GdAlO₃'s gap is approximately 7.08 eV.

Al₂Te₃ exhibits a gap of about 2.5 eV.